| Crystal | E_g (eV) |
|---|---|
| Pt2Si2Y | 0 |
| yttrium niobate | 4.4 |
| CsYSiS4 | 3.8 |
| yttrium sesquichloride (Y2Cl3) | 1.14 |
| YPd2Pb | 0 |
| YTiO3 | 1.0 |
| yttrium indate | 3.8 |
| Ir2Y3 | 0 |
| diyttrium dioxide sulfide (Y2O2S) | 4.7 |
| Cu3YTe3 | 0.72 |